Li3SrMnN3's bandgap is around 1.11 eV.

Na8Mn2(Ge2Se6)2 is known to have a bandgap of approximately 1.95 eV.